Values from experiment

Tb2O2CN2 (P-3m1, powder, 295 K) | lab-measured | unit cell a = 3.75 Å, c = 8.2 Å
NiPS3 (C2/m) | lab-measured | unit cell c = 6.63 Å
PH11C6N2F6 (P21/c, 173 K) | lab-measured | unit cell 9.9 Å³ per atom
Co2AsHO5 (Pnnm, 293 K) | lab-measured | unit cell a = 8.28 Å, b = 8.56 Å, c = 6.04 Å, 11.9 Å³ per atom
CsSnCl1.5Br1.5 (Pm-3m) | lab-measured | unit cell a = 5.7 Å
Cs2Ni3S4 (Fmmm) | lab-measured | unit cell b = 10.04 Å
Cr5Si3 (I4/mcm) | lab-measured | unit cell a = 9.17 Å, c = 4.64 Å, 12.2 Å³ per atom
Mg2SiB2Ir5 (P4/mbm) | lab-measured | unit cell a = 9.32 Å, c = 2.89 Å, 12.6 Å³ per atom
KHfCuF7 (Cmcm) | lab-measured | unit cell a = 8.29 Å, b = 12.77 Å, c = 10.1 Å, 13.4 Å³ per atom
In3Ni2 (P-3m1) | lab-measured | unit cell a = 4.39 Å
C14H18Cl2CsGe2I7N2 (Aem2, 150 K) | lab-measured | unit cell a = 8.41 Å, b = 45 Å, c = 8.33 Å, 17.1 Å³ per atom
C12H12Br2Cl2CuN2 (P21/c, 108 K) | lab-measured | unit cell b = 11.89 Å
NaAlMo2O8 (C2/c) | lab-measured | unit cell 14.1 Å³ per atom
HgF2 (Fm-3m) | lab-measured | unit cell a = 5.54 Å, 14.2 Å³ per atom
Zr4VAl7 (P63/mmc, 295 K) | lab-measured | unit cell a = 5.31 Å, c = 8.69 Å
NaYbO2 (R-3m, powder, 10 K) | lab-measured | unit cell a = 3.34 Å, c = 16.46 Å